Values from experiment

When Ge3H14C6N2O6 (P21212, 295 K) is measured, the unit cell is a = 5.332 Å, b = 7.427 Å, c = 15.101 Å, 9.65 Å³ per atom.
Researchers measured NiH8C2S2N6 (P21/c, 293 K) and found that its unit cell is 10.35 Å³ per atom.
When C16H18N8NiO2 (P-1, 100 K) is measured, the unit cell is a = 6.59 Å, b = 11.102 Å, c = 12.36 Å.
When Sr2LuSbO6 (P21/c, powder) is measured, the unit cell is a = 5.778 Å.
Researchers measured Cu10Hg2Sb4S13 (I-43m) and found that its unit cell is a = 10.507 Å.
Researchers measured BiO2 (C2/c, powder) and found that its unit cell is a = 12.367 Å, b = 5.118 Å, c = 5.567 Å.
When LaVO3 (Pnma) is measured, the unit cell is a = 5.558 Å, b = 7.834 Å, c = 5.549 Å, 12.08 Å³ per atom.
Researchers measured LiInSn (F-43m) and found that its unit cell is a = 6.676 Å, 24.80 Å³ per atom.
Researchers measured HfTe2Cl12 (R-3c) and found that its unit cell is a = 11.306 Å, c = 70.891 Å, 29.07 Å³ per atom.
When Ce2NiGe3 (P6/mmm) is measured, the unit cell is a = 4.164 Å, c = 4.243 Å.
When ZnH6C4I2N2 (Cmcm, 220 K) is measured, the unit cell is a = 8.705 Å, b = 11.391 Å, c = 10.512 Å, 17.37 Å³ per atom.
When URu2Rh (Pm-3m) is measured, the unit cell is a = 3.977 Å.
When AlSeBr7 (Pc) is measured, the unit cell is a = 6.707 Å, b = 6.639 Å, c = 14.286 Å.
When Ti2Ga3 (P4/m) is measured, the unit cell is a = 6.284 Å, c = 4.01 Å, 15.84 Å³ per atom.
When Cs2SnBr3.65Cl2.35 (Fm-3m) is measured, the unit cell is a = 10.696 Å.
When Sr2P6O17 (P21) is measured, the unit cell is 12.90 Å³ per atom.
When Cr2P (Imm2) is measured, the unit cell is a = 6.61 Å, b = 10.402 Å, c = 6.337 Å, 12.10 Å³ per atom.
When CdC5O2N5H3 (P21/c, 293 K) is measured, the unit cell is 11.88 Å³ per atom.
Researchers measured LiCr0.25Mn1.75O4 (Fd-3m) and found that its unit cell is a = 8.216 Å.
Researchers measured GdP5 (P21/m) and found that its unit cell is 20.33 Å³ per atom.
When CoFeBO4 (Pnma, 296 K) is measured, the unit cell is c = 9.365 Å.
Researchers measured H3CNO (P21/c, 110 K) and found that its unit cell is 8.68 Å³ per atom.
When As2C12Se2F21 (P-1, 293 K) is measured, the unit cell is 13.85 Å³ per atom.
When LaNiBN (P4/nmm) is measured, the unit cell is a = 3.73 Å.
When Mg2PN3 (Cmc21, powder) is measured, the unit cell is a = 9.705 Å.
When Ca3Bi8Pd4 (Pbam) is measured, the unit cell is a = 10.814 Å, b = 17.05 Å, c = 4.149 Å, 25.50 Å³ per atom.
When Er2Ge2O7 (P41212, powder) is measured, the unit cell is c = 12.311 Å.
When Na2Ca(CO3)2 (Pca21, orthorhombic P21ca, b, setting) is measured, the unit cell is b = 8.722 Å.
When C10H8ClO2 (P-1, 296 K) is measured, the unit cell is 10.60 Å³ per atom.
When Ni1.9Pt0.1MnGa (Fm-3m, cubic austenite (L2_1 Heusler), 290 K) is measured, the unit cell is a = 5.848 Å.
Researchers measured Cu0.2In0.8Cr2Se4 (Fd-3m) and found that its unit cell is a = 10.716 Å.
Researchers measured W10O29 (P2/m, polycrystal) and found that its unit cell is a = 12.08 Å, b = 3.782 Å, c = 23.62 Å.